Band gap
- Tl0.8In0.8Sn0.2Se2: 1.79 eV
- CdSnO₃: 3.0 eV
- Ag₂BaSnS₄: 1.88 eV
- PbSnS₂: 1.05 eV
- Na₄SnSe₄: 2.17 eV
- Ba₄Ga₄SnSe₁₂: 2.16 eV